Some typical values of the band gap are 1.8 eV for MgBi₂O₆, 2.75 eV for Bi₂Sn₂O₇, 5.1 eV for SnB₂O₃F₂ and 5.06 eV for Na₃C₃N₃O₃.